Values from experiment

composition & method & heat capacity [J/(mol K)] \\
\hline
CaSiO3 (C2/c, 298.15 K) & experiment & 87.45 \\